| Crystal | Band gap (eV) |
|---|---|
| Ge2Ir2La | 0 |
| La2TiZnO6 | 3.9 |
| LaNbO4 | 4.35 |
| LaPt | 0 |
| La3Rh4Sn13 | 0 |
| LaPt4Ge12 | 0 |